For Cs3Sb1.7Bi0.3Cl9, the band gap is 2.85 eV. The band gap in CsSnCl1.5Br1.5 amounts to 2.26 eV. What is the band gap of Cs3Bi2Br6.75Cl2.25? It is 2.67 eV. RbZn2BO3Cl2 (Eg = 6.26 eV) is an insulator. Eg(CaCl2) = 10.5 eV. The accepted value for the band gap of Cs2HfCl6 is about 5.6 eV.